| Crystal | Band gap (eV) |
|---|---|
| CoSn₃ | 0 |
| HgCr₂S₄ | 1.4 |
| CrFeO₃ | 1.67 |
| CrBe₁₂ | 0 |
| CrBr₃ | 1.48 |
| CrSbSe₃ | 0.7 |